Another example is Ba0.6Sr0.4TiO3, with a band gap of approximately 3.1 eV.

The band gap of LuFeO3 is 2.06 eV.

How wide is the band gap in Ca2Os2O7? It's 0.24 eV.

Eg(CsHgNCl2O3) = 3.1 eV.

What is the band gap of Li2GeO3? It is approximately 6.0 eV.

The conduction band of LiLu(MoO4)2 lies around 3.58 eV above its valence band.

Going from Te2P2O9 to HfO2, the band gap rises from 4.3 eV to 5.8 eV.

For LiIn(IO3)4, the band gap is around 4.27 eV.

CuNb3O8 is a semiconductor whose band gap is around 1.3 eV.